Tetracesium lead hexabromide is a wide-gap material with a forbidden gap of 3.9 eV.

Cs3Bi0.4Sb1.6Br9 is a semiconductor with a forbidden gap of 2.47 eV.

Consider chromium(III) bromide, which has a forbidden gap of about 1.48 eV.

The forbidden gap in RbSn₂Br₅ amounts to 3.08 eV.